Measured properties

formula & method & unit cell \\
\hline
FePS3 (C2/m, powder, ambient monoclinic (HP 0), 300 K) & experiment & a = 5.943 Å, b = 10.299 Å, c = 6.716 Å \\
K2UW2O10 (Pnma) & experiment & a = 13.946 Å, b = 7.588 Å, c = 8.616 Å, 15.20 Å³ per atom \\
Li5SbO5 (C2/m) & experiment & 9.64 Å³ per atom \\
Sr2CrMoO6 (Fm-3m) & experiment & a = 7.84 Å \\
ZrFeSi (Pnma, powder) & experiment & b = 3.941 Å \\
KAl3H6S2O14 (R-3m) & experiment & a = 6.97 Å, c = 17.27 Å, 9.32 Å³ per atom \\
In0.95Ni0.05TaO3.975 (P2/c) & experiment & c = 5.157 Å \\
Ta7BiO19 (P-6c2) & experiment & a = 6.22 Å, c = 20.03 Å, 12.43 Å³ per atom \\
FeAs (Pnma, powder, MnP-type (B31) orthorhombic, Pnma setting, 4 K) & experiment & a = 5.456 Å, c = 6.031 Å \\
BaSe3 (P-421m) & experiment & a = 7.287 Å, c = 4.252 Å \\
LaI3O10 (P21/c, 293 K) & experiment & 16.37 Å³ per atom \\
KB(CN)4 (I41/a) & experiment & a = 6.976 Å, c = 14.21 Å \\